Values from experiment

| formula | Knoop hardness [GPa], measured |
|---|---|
| CdTe (F-43m) | 0.53 |
| ThO2 (Fm-3m, load 0.98 N) | 9.27 |